Laboratory data

BaNi2As2 (C2/m, by specific heat, on single crystals) | measured | superconducting temperature 0.7 K
B4Rh4Sm (P42/nmc) | measured | superconducting temperature 2.5 K
Zr2Co (I4/mcm, by magnetic susceptibility, on a polycrystal) | measured | superconducting temperature 5.7 K
BaGe3 (P63/mmc, by magnetic susceptibility, on a polycrystal) | measured | superconducting temperature 3.9 K
LuB2Ru3 (P6/mmm, from the jump in specific heat, on a polycrystal) | measured | superconducting temperature 0.95 K
ErB4Rh4 (I41/acd, roughly) | measured | superconducting temperature 7.8 K
ThSi2 (I41/amd) | measured | superconducting temperature 3.2 K
SrPtAs (P63/mmc, by magnetisation, on a polycrystal) | measured | superconducting temperature 2.4 K
SrPb3 (Pm-3m, by heat capacity, on a polycrystal) | measured | superconducting temperature 2 K
CaSi2 (I41/amd) | measured | superconducting temperature 1.6 K
La3Pd4Ge4 (Immm, at the onset of the transition, from the heat capacity, on a polycrystal) | measured | superconducting temperature 2.5 K
Nb5Se4 (I4/m, by heat capacity, on a polycrystal) | measured | superconducting temperature 1.9 K